Laboratory data

As measured, C30H38N2O2S2 (P21/c, 100 K) is found to have a unit cell of a = 31.022 Å, b = 7.19 Å, c = 6.011 Å.

Ba2YInTe5 (Cmc21, 153 K) was studied experimentally, and its unit cell equals a = 4.514 Å, b = 20.087 Å, c = 14.093 Å.

As measured, Sn0.98Pd2.908Ag0.112 (Pm-3m) is found to have a unit cell of a = 3.983 Å.

As measured, Ni3V2O8 (Cmce, powder, orthorhombic Kagome-staircase, Cmca setting, 300 K) is found to have a unit cell of a = 5.927 Å, b = 11.377 Å, c = 8.233 Å.

CsBaFe3F12 (C2/c, 130 K) was studied experimentally, and its unit cell equals 15.68 Å³ per atom.

Hf3N4 (I-43d, powder) was studied experimentally, and its unit cell equals a = 6.701 Å.

Sr2Bi3 (Pnna) was studied experimentally, and its unit cell equals a = 15.631 Å, b = 6.793 Å, c = 6.599 Å, 35.03 Å³ per atom.

EuZn2P2 (P-3m1, powder) was studied experimentally, and its unit cell equals c = 7.01 Å.